Au₂Pb is a metal, with no bandgap.

For Tl₄PbSe₃, the bandgap is 0.34 eV.

AgPbBiSe₃ exhibits a bandgap of approximately 0.48 eV.

Pb₂Rh has no bandgap: it is a metal.

E_g(H₄Pb₃C₄Br₄O₄) = 3.71 eV.

PbGa₄S₇ is a wide-gap material whose bandgap is 3.08 eV.

What is the bandgap of lead telluride (PbTe)? It is approximately 0.31 eV.

Another example is lead hexathiohypodiphosphate (Pb₂P₂S₆), with a bandgap of 2.57 eV.

BaPb0.75Bi0.25O3 is a metal, with no bandgap.

The bandgap in lead bismuth oxybromide (PbBiO₂Br) amounts to around 2.47 eV.